RuBe2
Band gap: 0 eV

ruthenium diselenide (RuSe2)
Band gap: 0.9 eV

PuRu2
Band gap: 0 eV

Ru2Y
Band gap: 0 eV

B4Ru4Y
Band gap: 0 eV

RuSi0.5Ge0.5
Band gap: 0.2 eV